Ba₂In₂O₅ has a 2.94 eV bandgap.

HgIn₂S₄ possesses a bandgap of approximately 2.0 eV.

Ga0.6In0.4Sb's bandgap is 0.4 eV.

Another example is AgInS₂ (chalcopyrite), with a bandgap of around 1.9 eV.

The accepted value for the bandgap of Hg₃In₂Te₆ is 0.72 eV.

Al0.44In0.56P is characterized by a bandgap of 2.33 eV.